For PrSi2, the band gap is zero.

Pr2TeO6 is characterized by a band gap of 3.7 eV.

PrMo6S8 is a metallic conductor, and has no band gap.

The band gap of PrRu4Sb12 is 0 eV, as it is metallic.

PrOs4As12 is a metal (E_g = 0 eV).

Po is a metal (E_g = 0 eV).